Measured properties

Na2Sn(OH)6 (R-3) was studied experimentally, and its unit cell equals a = 5.951 Å, c = 14.191 Å.

As measured, C8H10InN5 (P-1, 150 K) is found to have a unit cell of 10.57 Å³ per atom.

As measured, PdRhO2 (R-3m, powder) is found to have a unit cell of a = 3.021 Å, c = 18.083 Å.

As measured, Tm2NiAs2 (P63/mmc) is found to have a unit cell of a = 4.084 Å, c = 13.742 Å, 19.85 Å³ per atom.

As measured, Ca3GeN3 (R-3, powder) is found to have a unit cell of a = 9.208 Å, c = 9.268 Å.

As measured, MnO2 (P42/mnm) is found to have a unit cell of a = 4.397 Å, c = 2.869 Å, 9.24 Å³ per atom.

As measured, CaY0.972Dy0.028AlO4 (I4/mmm) is found to have a unit cell of a = 3.647 Å, c = 11.883 Å.

V3B4 (Immm, 295 K) was studied experimentally, and its unit cell equals a = 2.982 Å, b = 3.06 Å, c = 13.225 Å, 8.62 Å³ per atom.

As measured, Ag2HgSI2 (Cmc21) is found to have a unit cell of a = 13.844 Å, b = 7.47 Å, c = 7.103 Å, 30.60 Å³ per atom.

As measured, Rh0.091Pt0.909 (Fm-3m) is found to have a unit cell of a = 3.914 Å.

As measured, C17H10S (P21/c, 173 K) is found to have a unit cell of 10.19 Å³ per atom.

Co2BiBP2O10 (P21/m, 293 K) was studied experimentally, and its unit cell equals 10.92 Å³ per atom.

AlFe2B2 (Cmmm, powder) was studied experimentally, and its unit cell equals a = 2.926 Å, b = 11.028 Å, c = 2.866 Å.

As measured, NaSn2 (C2/m, 150 K) is found to have a unit cell of a = 13.392 Å, b = 6.854 Å, c = 15.489 Å.

As measured, LaO0.5F0.5BiSSe (P4/nmm, tetragonal layered BiS2-type, 113 K) is found to have a unit cell of a = 4.111 Å, c = 13.601 Å.

Co0.3Zn0.7Fe2O4 (Fd-3m, 295 K) was studied experimentally, and its unit cell equals a = 8.422 Å.